The band gap of YbSe is around 1.35 eV. Re₆Se₈Cl₂ possesses a band gap of about 1.58 eV.